Zn3Ta2O8 has a band gap of approximately 4.5 eV.

Bi2TeO5 possesses a band gap of 3.21 eV.

What is the band gap of Cu2WO4? It is 1.97 eV.

Silver chromite (AgCrO2) is a semiconductor. Its band gap is around 1.68 eV.